Values from experiment

compound & method & band gap [eV] \\
\hline
CuBiSCl2 (Cmcm, polycrystal, optical transmission) & experiment & 1.44 \\
Cs2SnGeBr6 (Pm-3m, diffuse reflectance) & experiment & 1.9 \\
SiC (R3m, 21-layer polytype, optical) & experiment & 2.85 \\
MgCr2O4 (Fd-3m, nanostructure) & experiment & 3.1 \\
GaSe0.32Te0.68 (C2/m, optical spectroscopy) & experiment & 1.77 \\
ZnO0.9956N0.0044 (P63mc, film, optical transmission and room-temperature photoluminescence) & experiment & 3.1 \\
Sn0.65Ca0.35S (Fm-3m, optical absorption edge) & experiment & 1.1 \\
Cu3BiS3 (P212121, film) & experiment & 1.4 \\
Ni0.12Mg0.88O (Fm-3m, rock-salt solid solution, UV-visible optical absorption) & experiment & 4.8 \\
CsPbBr1.5Cl1.5 (Pnma, film, orthorhombic perovskite, UV-vis absorption, 300 K) & experiment & 2.79 \\
IrSe2 (Pnma, powder, optical absorption, 300 K) & experiment & 1.0 \\
BiSI (Pnma, nanostructure, orthorhombic, UV-vis absorption) & experiment & 1.61 \\